composition	elastic constant C44 (experimental) [GPa]
Ti0.88Al1.12 (P4/mmm)	101
SiC (F-43m)	236
V3Ge (Pm-3n, 300 K)	69.78
TaSi2 (P6222)	143.7
Pd (Fm-3m, 0 K)	71.2
LuPO4 (I41/amd)	84.6
Li (Im-3m)	9.9
K2PtBr6 (Fm-3m)	8.5
Re (P63/mmc, 300 K)	162.5
InP (F-43m)	45.6
AgGaS2 (I-42d)	24.9
Bi2Te3 (R-3m)	25
TiC0.91 (Fm-3m, 300 K)	179
Zn0.74Fe0.18Mg0.08Al2O4 (Fd-3m, doped, normal spinel)	146
Fe0.105Ni0.895 (Fm-3m)	125
Lu (P63/mmc, 295 K)	26.8